{"formula": "MgI2 (P-3m1)", "source": "lab-measured", "melting point [K]": 907.1}
{"formula": "UO2 (Fm-3m, polycrystal)", "source": "lab-measured", "melting point [K]": 3126}
{"formula": "SnF2 (P41212)", "source": "lab-measured", "melting point [K]": 488}
{"formula": "Rb2TeI6 (Fm-3m)", "source": "lab-measured", "melting point [K]": 770}
{"formula": "GeRu (P213)", "source": "lab-measured", "melting point [K]": 1783}
{"formula": "Rh (Fm-3m)", "source": "lab-measured", "melting point [K]": 2233}
{"formula": "Al2Yb (Fd-3m)", "source": "lab-measured", "melting point [K]": 1633}
{"formula": "InI (Cmcm)", "source": "lab-measured", "melting point [K]": 637.5}
{"formula": "ZnCl2 (Pna21, powder)", "source": "lab-measured", "melting point [K]": 591}
{"formula": "C2HCl5 (P21/c)", "source": "lab-measured", "melting point [K]": 244.4}
{"formula": "LaInO3 (Pnma, roughly)", "source": "lab-measured", "melting point [K]": 2150}
{"formula": "Er26Ru8In9 (P4/mbm, polycrystal)", "source": "lab-measured", "melting point [K]": 1343}
{"formula": "C4H4N4O (P21/c)", "source": "lab-measured", "melting point [K]": 308}
{"formula": "GaSb (F-43m)", "source": "lab-measured", "melting point [K]": 985.1}
{"formula": "Yb2O3 (Ia-3)", "source": "lab-measured", "melting point [K]": 2707}
{"formula": "LaCrO3 (Pm-3m)", "source": "lab-measured", "melting point [K]": 2773}